NH4Zn2BO3Cl2 has a 6.53 eV band gap.

It takes about 4.9 eV to lift an electron across the band gap of LiH3(SeO3)2.

Ca5Sb2(NH)2 exhibits a band gap of approximately 1.88 eV.

Cu(OH)Cl exhibits a band gap of 2.4 eV.